Table 1. Band gap of some solids
Material	Eg (eV)
tetrapotassium hexaniobate (K4Nb6O17)	3.3
Nb8Cu2O21	1.65
Nb0.78Ta0.22CuO3	1.97
CoNb4Si	0
Nb2SnO6	2.3
Nb3O7F	3.39
Zr0.25Nb0.75	0
Nb3Ir	0
niobium pentaiodide	1.0
NbRu3	0